Li3N
Band gap: 2.2 eV

NH4Zn2BO3Cl2
Band gap: 6.53 eV

BaZrN2
Band gap: 1.97 eV

BaTaO2N
Band gap: 1.8 eV

NiC2(SN)2
Band gap: 2.5 eV

Mn0.47Zn0.53SiN2
Band gap: 3.8 eV

Sr(ZnN)2
Band gap: 1.6 eV

C24H56BiI9N4
Band gap: 1.58 eV

Si4Al2O2N6
Band gap: 6.2 eV

BN (hexagonal)
Band gap: 5.96 eV